{"formula": "Ca2GeO4 (Pnma, 295 K)", "source": "measured", "unit cell": "a = 11.392 Å, b = 6.78 Å, c = 5.242 Å, 14.46 Å³ per atom"}
{"formula": "Fe2N0.721C0.159 (P-31m, 295 K)", "source": "measured", "unit cell": "a = 4.772 Å, c = 4.406 Å"}
{"formula": "H10C6SN2O3 (P21/c, 296 K)", "source": "measured", "unit cell": "10.08 Å³ per atom"}
{"formula": "DyMnO3 (Pnma, orthorhombic distorted perovskite, Pbnm setting)", "source": "measured", "unit cell": "a = 5.278 Å, b = 5.834 Å, c = 7.378 Å"}
{"formula": "CH3ON (P-1, 120 K)", "source": "measured", "unit cell": "9.51 Å³ per atom"}
{"formula": "BaCo2P2O8 (R-3, 298 K)", "source": "measured", "unit cell": "a = 4.855 Å, c = 23.216 Å, 12.15 Å³ per atom"}
{"formula": "SmRh6Ge4 (P-6m2)", "source": "measured", "unit cell": "a = 7.141 Å"}
{"formula": "BiSBr (Pnma)", "source": "measured", "unit cell": "a = 8.02 Å, b = 4.01 Å, c = 9.7 Å, 26.00 Å³ per atom"}
{"formula": "Ta2PdS6 (C2/m)", "source": "measured", "unit cell": "a = 11.787 Å, b = 3.272 Å, c = 9.971 Å"}
{"formula": "Fe2O3 (R-3c)", "source": "measured", "unit cell": "a = 5.029 Å, c = 13.73 Å, 10.02 Å³ per atom"}
{"formula": "CrCuSe2 (R3m)", "source": "measured", "unit cell": "a = 3.676 Å, c = 19.37 Å, 18.89 Å³ per atom"}
{"formula": "C4H13GaN2 (P-1, 213 K)", "source": "measured", "unit cell": "9.65 Å³ per atom"}
{"formula": "V2O3 (C2/c)", "source": "measured", "unit cell": "c = 5.548 Å"}
{"formula": "FeTe (P4/nmm, powder, 295 K)", "source": "measured", "unit cell": "a = 3.827 Å, c = 6.293 Å"}
{"formula": "LaVO3 (Pnma, orthorhombic perovskite, 300 K)", "source": "measured", "unit cell": "a = 5.553 Å, b = 7.845 Å, c = 5.553 Å"}
{"formula": "C18H14CuN8 (P-1, 293 K)", "source": "measured", "unit cell": "11.55 Å³ per atom"}